Uranium dialuminide is metallic, so its band gap is 0 eV.

Uranium tetraboride has no band gap: it is a metal.

FeGeU has a band gap of 0 eV. It is a metal.

CoU6 has a band gap of 0 eV. It is a metal.

U2Co3Si5 has a band gap of 0 eV. It is a metal.

For UPt3, the band gap is zero.

Triuranium disilicide (U3Si2) is a metal ($E_g$ = 0 eV).

U3F12(H2O) is a wide-gap material whose band gap is 3.8 eV.

U2PtC2 is metallic, so its band gap is 0 eV.

What is the band gap of UNi2Si2? It has none, as it is a metal.